Energy gap
- Na6Si3S8O: 3.57 eV
- Bi7O5F11: 4.05 eV
- Cr2O3: 3.4 eV
- CdSiO3: 5.1 eV
- Pb2MoO5: 4.25 eV
- Dy4O4Se3: 1.32 eV
- Co2GeO4: 3.16 eV
- Sr2SnO4: 4.6 eV
- Al2SiO5: 9.4 eV
- InOOH: 3.7 eV